Experimental results

CoCu2SnS3Se (I-42m, 97% dense, 1.9e+18 carriers per cm³, Hall, 298 K) by measurement -> hole mobility 2.2 cm²/(V s)
Pb4SnTe5 (Fm-3m, 4.9e+19 carriers per cm³, Hall, 295 K) by measurement -> hole mobility 280 cm²/(V s)
InP (F-43m, 295 K) by measurement -> hole mobility 150 cm²/(V s)
Cu2CoSnS4 (I-42m, polycrystal, 97% dense, 1.7e+18 carriers per cm³, Hall, 298 K) by measurement -> hole mobility 1.1 cm²/(V s)
Mg2Si (Fm-3m, Hall, 300 K) by measurement -> hole mobility 65 cm²/(V s)
ScNiSb (F-43m, polycrystal, Hall, 295 K) by measurement -> hole mobility 24 cm²/(V s)
In1.06Ga0.94As2 (F-43m, 295 K) by measurement -> hole mobility 250 cm²/(V s)
HfTe5 (Cmcm, 2.9e+18 carriers per cm³, along a, Hall, 300 K) by measurement -> hole mobility 3700 cm²/(V s)
EuCd2P2 (P-3m1, 4.8e+17 carriers per cm³, Hall, 300 K) by measurement -> hole mobility 56 cm²/(V s)
Eu(MgBi)2 (P-3m1, polycrystal, 97% dense, 6.3e+17 carriers per cm³, Hall, 295 K) by measurement -> hole mobility 201 cm²/(V s)
Cr2Se3 (R-3, polycrystal, 95% dense, 1.1e+20 carriers per cm³, Hall, 295 K) by measurement -> hole mobility 28.4 cm²/(V s)
Cr1.98Se3 (R-3, 1.2e+20 carriers per cm³, Hall, 295 K) by measurement -> hole mobility 31.5 cm²/(V s)
Yb(ZnSb)2 (P-3m1, Hall, 300 K) by measurement -> hole mobility 175 cm²/(V s)
CoCu2SnSSe3 (I-42m, 97% dense, 3.5e+19 carriers per cm³, Hall, 298 K) by measurement -> hole mobility 7.3 cm²/(V s)
NiSi2.98B0.02P4 (I-42m, 5e+19 carriers per cm³, Hall, 300 K) by measurement -> hole mobility 12 cm²/(V s)